magnesium (Mg)
Band gap: 0 eV

barium magnesium fluoride
Band gap: 9.5 eV